Band gap
- BaPS3: 4.3 eV
- Cs3AuP2Se8: 2.24 eV